Laboratory data

| compound | unit cell, experimental |
|---|---|
| CaFe(SiO3)2 (C2/c, powder) | a = 9.851 Å, b = 9.021 Å, c = 5.252 Å |
| BaCu2P2H2O9 (P212121, 293 K) | a = 5.163 Å, b = 9.73 Å, c = 14.574 Å, 11.44 Å³ per atom |
| Al2ZnS4 (Fd-3m) | a = 10.005 Å, 17.88 Å³ per atom |
| Nb2H10C4Cl8O3 (P212121, 100 K) | a = 7.029 Å, b = 13.53 Å, c = 17.555 Å, 15.46 Å³ per atom |